CsAgTeS3 and cesium chloride (CsCl) have bandgaps of 2.4 and 8.3 eV, respectively. Take the bandgap of CsNiI3 to be approximately 1.47 eV. For Cs2NaScI6, $E_g$ = 3.1 eV. Consider CsTaWO6, which has a bandgap of around 3.5 eV. Consider cesium hexaiodoplatinate(IV), which has a bandgap of approximately 1.3 eV. The bandgap of cesium sodium indium chloride is 4.9 eV. CsBiC4 is a metal, with no bandgap. Another example is Cs2SnCl4.25Br1.75, with a bandgap of about 3.77 eV. Cs2TiI2Br4's bandgap is around 1.38 eV.